Laboratory data

Q: What elastic constant C44 has been measured for GaN (P63mc, wurtzite, 303 K)?
A: 98 GPa.